Zn5CdSe6 possesses a band gap of 2.43 eV. Cu2CdGeS2.4Se1.6 possesses a band gap of 1.75 eV.